What is the band gap of BaCoSO? It is 1.3 eV. The valence and conduction bands of PbSb2S4 are separated by approximately 1.13 eV. KCuCe2S6 is a semiconductor with a band gap of approximately 1.8 eV. Rb4GeP4S12 exhibits a band gap of 3.0 eV.